{"formula": "Cu2H5C3N3O5 (C2/c, 293 K)", "source": "experimental", "unit cell": "11.0 Å³ per atom"}